Measured properties

## CeOsSi3 (I4mm)
Lab-measured results
magnetic order: none

## HoZn (Pm-3m)
Lab-measured results
magnetic order: ferromagnetic

## Hg2Ru2O7 (Fd-3m, in a slightly distorted low-temperature phase, at 1.6 K, by nuclear magnetic resonance, on a powder)
Lab-measured results
magnetic order: antiferromagnetic

## Rb2MnCl4 (I4/mmm, at low temperature)
Lab-measured results
magnetic order: antiferromagnetic

## CoO4Sr2 (I4/mmm, on films and polycrystals)
Lab-measured results
magnetic order: ferromagnetic

## LiNi0.5Mn1.5O4 (P4332, powder, cation-ordered cubic spinel, 5 K)
Lab-measured results
magnetic order: ferrimagnetic

## DySb (I4/mmm, tetragonally distorted rocksalt, antiferromagnetic ground state)
Lab-measured results
magnetic order: antiferromagnetic

## SmCrO3 (Pnma, powder, orthorhombic perovskite)
Lab-measured results
magnetic order: antiferromagnetic